The band gap is 4.7 eV in SrGa2O4, against 3.5 eV in Sr2MnGe2O7.

Sr2IrO4 exhibits a band gap of 0.62 eV.

Sr2TiO4 has a 3.52 eV band gap.

Sr2MgSi2O7 has a 7.0 eV band gap.

How wide is the band gap in Sr3Al2O6? It's 6.3 eV.